| Crystal | Eg (eV) |
|---|---|
| BaCo2As2 | 0 |
| GdCo9Si4 | 0 |
| Pd0.5Co0.5 | 0 |
| Co(SbO3)2 | 1.82 |